Band gap
- BaPS3: 4.3 eV
- magnesium silicon diphosphide: 2.03 eV
- KSbP2S6: 2.9 eV
- ZnPS3: 3.4 eV